For BiNa, the band gap is zero.

CaBi2Nb2O9 exhibits a band gap of 3.46 eV.

Eg(Cs3Bi) = 0.5 eV.

The band gap is 0.98 eV in La0.92Bi1.08S3, against 0.84 eV in KBiSe2 (alloy).

NaBiMo1.5W0.5O8 exhibits a band gap of 3.13 eV.